| Compound | Gap (eV) |
|---|---|
| Ga0.8In1.2Se3 | 2.19 |
| bismuth(III) selenide (Bi2Se3) | 0.27 |
| zinc indium selenide (ZnIn2Se4) | 1.82 |
| SnS1.76Se0.24 | 1.95 |